| composition | unit cell, experimental |
|---|---|
| Al0.15Fe1.85GeO5 (Pnnm, andalusite, 300 K) | a = 8.22 Å, b = 8.31 Å, c = 5.9 Å |
| Mo2NCl7 (P-1) | 25.2 Å³ per atom |
| LiInCr4O8 (F-43m, powder, cubic breathing-pyrochlore spinel) | a = 8.4 Å |
| LiNiPO4 (Pnma, olivine, Pnma setting, 300 K) | a = 10.03 Å, b = 5.85 Å, c = 4.68 Å |
| (Ta0.6Ti0.4)3AlC2 (P63/mmc) | a = 3.11 Å, c = 18.65 Å |
| MoS1.6Se0.4 (P63/mmc) | a = 3.18 Å |
| Nd(BO2)3 (C2/c, powder, 295 K) | b = 8.08 Å |
| BaZrO3 (Pm-3m, cubic perovskite) | a = 4.18 Å |
| ThCo (Cmcm) | a = 3.74 Å, b = 10.88 Å, c = 4.16 Å, 21.2 Å³ per atom |
| C10H4Fe2O7S (P-1, 298 K) | 14.1 Å³ per atom |
| SrGe (Cmcm) | a = 4.81 Å, b = 11.36 Å, c = 4.17 Å |
| USeO5 (P21/m) | a = 5.41 Å, b = 9.28 Å, c = 4.25 Å |
| LaC2 (I4/mmm, powder) | a = 3.94 Å, c = 6.57 Å |
| H4CN (P21/c, 296 K) | 7.2 Å³ per atom |
| C13H8F2O (C2/c, 295 K) | 10.9 Å³ per atom |
| BaUS3 (Pnma, 100 K) | a = 7.48 Å, b = 10.33 Å, c = 7.17 Å, 27.7 Å³ per atom |
| Gd6Mn23 (Fm-3m) | a = 12.58 Å, 17.2 Å³ per atom |
| LiH2C2O3 (C2, 120 K) | 9.2 Å³ per atom |
| ZrPd3 (P63/mmc) | a = 5.61 Å, c = 9.23 Å, 15.7 Å³ per atom |
| In0.85Ni0.15TaO3.925 (P2/c) | a = 4.81 Å |
| V2Pt3 (Fm-3m) | a = 3.86 Å |
| LiLa0.95Eu0.05MgWO6 (C2/m) | a = 7.81 Å, b = 7.81 Å, c = 7.89 Å |
| SrAlGe (P-6m2, 160 K) | a = 4.29 Å, c = 4.72 Å |
| YTe (Fm-3m) | a = 6.09 Å |